Eg(Pb4(BO3)2SO4) = 3.65 eV.

YIG (Y3Fe5O12) has a wider band gap (2.8 eV) than LaBiFe2O6 (2.17 eV).

For BT2, the band gap is approximately 3.4 eV.